Li0.95Zn0.05Ge1.95Ga0.05N3 has a band gap of 3.81 eV. Al0.2Ga1.8O3 exhibits a band gap of 4.79 eV.